Laboratory data

composition	unit cell (measured)
H5C6SN3 (Pccn, 293 K)	a = 12.935 Å, b = 21.785 Å, c = 4.792 Å, 11.25 Å³ per atom
H3CO3 (P21/c, 293 K)	8.83 Å³ per atom
C4H7BrINS2 (Cc, 293 K)	a = 15.687 Å, b = 5.807 Å, c = 12.675 Å
LiH6C3O6S (P-1, 295 K)	9.38 Å³ per atom
Th2Pd (I4/mcm)	a = 7.33 Å, c = 5.93 Å, 26.55 Å³ per atom
BaMg2Pb2 (P4/nmm)	a = 5 Å, c = 12.11 Å, 30.27 Å³ per atom
PrCo1.78As2 (I4/mmm, 293 K)	a = 4.022 Å, c = 10.18 Å
LiNb0.7Ta0.3O3 (R3c)	a = 5.145 Å, c = 13.841 Å